Values from experiment

## CoH12SO10 (C2/c)
Lab-measured results
unit cell: 9.01 Å³ per atom

## C16H8Br4FeI4S4Se8 (Ibam, 293 K)
Lab-measured results
unit cell: a = 7.324 Å, b = 36.602 Å, c = 13.58 Å

## GeRh2 (Pnma)
Lab-measured results
unit cell: a = 5.44 Å, b = 4 Å, c = 7.57 Å, 13.73 Å³ per atom

## FeSeO3F (P21/c, 293 K)
Lab-measured results
unit cell: b = 5.202 Å

## CaAl2Zn2 (I4/mmm)
Lab-measured results
unit cell: a = 4.127 Å, c = 11.671 Å

## Ca5B3O9F (Cm)
Lab-measured results
unit cell: 12.59 Å³ per atom

## EuPdMg (Pnma)
Lab-measured results
unit cell: c = 8.663 Å

## ScPt (Pm-3m)
Lab-measured results
unit cell: a = 3.27 Å, 17.48 Å³ per atom

## GdGa (Cmcm, polycrystal, 295 K)
Lab-measured results
unit cell: a = 4.345 Å, b = 11.019 Å, c = 4.108 Å

## ZnH8C6N4Cl2 (P212121, 100 K)
Lab-measured results
unit cell: a = 7.944 Å, b = 11.361 Å, c = 11.903 Å, 12.79 Å³ per atom

## Ti0.99Pd0.01O2 (I41/amd)
Lab-measured results
unit cell: a = 3.776 Å

## C8H8Br2CoN4 (I4122, 293 K)
Lab-measured results
unit cell: a = 7.576 Å, c = 19.889 Å, 12.41 Å³ per atom